Reported measurements

As measured, SmPdSn (Pnma, polycrystal) is found to have a unit cell of c = 7.929 Å.
OsP2 (Pnnm) was studied experimentally, and its unit cell equals a = 5.101 Å, b = 5.902 Å, c = 2.918 Å.
As measured, CaPo (Fm-3m, 295 K) is found to have a unit cell of a = 6.514 Å.
As measured, Mn3Al2Si3O12 (Ia-3d, 205 K) is found to have a unit cell of a = 11.61 Å, 9.78 Å³ per atom.
Na3Sr3GaP4 (P63mc) was studied experimentally, and its unit cell equals a = 9.373 Å, c = 7.371 Å, 25.49 Å³ per atom.
As measured, Sr2FeCuPb2O6 (Pnc2) is found to have a unit cell of a = 12.211 Å, b = 5.523 Å, c = 5.461 Å, 15.34 Å³ per atom.
As measured, Sb2O3 (Pccn, powder, valentinite (orthorhombic), 300 K) is found to have a unit cell of a = 4.917 Å, b = 12.478 Å, c = 5.414 Å.
As measured, K2Ag4Pd3N12O24 (P21/c) is found to have a unit cell of 14.19 Å³ per atom.
C6H5O2NS3 (P21/c, 150 K) was studied experimentally, and its unit cell equals 12.37 Å³ per atom.
As measured, Ba0.93La0.07SnO3 (Pm-3m, film) is found to have a unit cell of a = 4.127 Å.
As measured, CaV2O10 (P-1) is found to have a unit cell of 16.36 Å³ per atom.
Na3UC4O14 (P21/c, 100 K) was studied experimentally, and its unit cell equals 14.06 Å³ per atom.
As measured, BaCuCO3F2 (Pbcm) is found to have a unit cell of a = 4.887 Å, b = 8.531 Å, c = 9.582 Å, 12.48 Å³ per atom.
As measured, ZnS (R3m) is found to have a unit cell of a = 3.82 Å, c = 187.8 Å, 19.78 Å³ per atom.
C4H4Ga2Cl6N2 (P21/c, 123 K) was studied experimentally, and its unit cell equals a = 6.627 Å, b = 15.454 Å, c = 7.14 Å.
As measured, Nb4Cu0.2SiSb2 (I4/mcm, doped, tetragonal defect W5Si3-type, 160 K) is found to have a unit cell of a = 10.395 Å, c = 4.923 Å.
As measured, NaNbO3 (Pm-3m) is found to have a unit cell of a = 3.906 Å, 11.92 Å³ per atom.
HgH12C2Br4N2O (P21/m, 100 K) was studied experimentally, and its unit cell equals 13.15 Å³ per atom.
As measured, Li8SiO6 (P63cm) is found to have a unit cell of a = 5.424 Å, c = 10.626 Å, 9.03 Å³ per atom.
As measured, Na5CoO4 (Pbca) is found to have a unit cell of a = 5.99 Å, b = 18.05 Å, c = 10.36 Å, 14.00 Å³ per atom.
KBrF4 (I4/mcm) was studied experimentally, and its unit cell equals a = 6.174 Å, c = 11.103 Å, 17.63 Å³ per atom.
As measured, H8CN3ClO (Pmna, 293 K) is found to have a unit cell of a = 7.909 Å, b = 17.113 Å, c = 8.049 Å, 9.73 Å³ per atom.
As measured, K2FeC4O4 (Fddd) is found to have a unit cell of a = 5.543 Å, b = 11.557 Å, c = 23.072 Å, 16.80 Å³ per atom.
RhH (Fm-3m, powder, 120 K) was studied experimentally, and its unit cell equals a = 4.01 Å.
C9H3Cl2NO2S (C2/c, 120 K) was studied experimentally, and its unit cell equals c = 18.931 Å.
H6C6BrN (P21/m, 120 K) was studied experimentally, and its unit cell equals 11.43 Å³ per atom.
Zn(InSe2)2 (I-42m, powder) was studied experimentally, and its unit cell equals a = 5.711 Å, c = 11.421 Å.
SrCo2V2O8 (I41cd) was studied experimentally, and its unit cell equals a = 12.267 Å, c = 8.424 Å.
TiVZrNb (Im-3m) was studied experimentally, and its unit cell equals a = 3.318 Å.
As measured, In2Sb2H16C4Se7N2 (C2/c, 296 K) is found to have a unit cell of 15.86 Å³ per atom.
As measured, Nb0.7Ti0.3S2 (R3m, 3-layer polytype) is found to have a unit cell of a = 3.332 Å, c = 17.92 Å.
As measured, PBr5 (Pbcm) is found to have a unit cell of a = 5.62 Å, b = 16.91 Å, c = 8.29 Å, 32.83 Å³ per atom.